C6H6 is an insulator. Its gap is about 8.0 eV.

What is the gap of NbC0.5? It has none, as it is a metal.

PbCO3 is characterized by a gap of 4.4 eV.

Y2C3 is a metal ($E_g$ = 0 eV).

What is the gap of RbPbCO3F? It is about 4.1 eV.

C22H22N2O2S2 is a semiconductor whose gap is 2.73 eV.

It takes 3.9 eV to lift an electron across the gap of KPb2C2O6F.

K2HC3N3O3 is a wide-gap material. Its gap is 4.94 eV.

With a gap of around 1.3 eV, Cu(NCS)2 is a semiconductor.

For UB2C, the gap is zero.